Reported measurements

composition & method & value [meV/GPa] \\
\hline
PbWO4 (P21/c): Pressure coefficient of the absorption edge (band gap) of the high-pressure phase attributed to PbWO4-III (P21/n), from 12.2 to 15.3 GPa of quasi-hydrostatic (not uniaxial) compression; negative means the gap narrows as pressure rises & experiment & -26 \\
InSe (R3m, 3-layer polytype): Pressure coefficient dE/dP of the direct band gap at Z, in the nearly linear range above 1 GPa of hydrostatic pressure (positive: the gap widens; the shift is nonlinear below 1 GPa) & experiment & 64 \\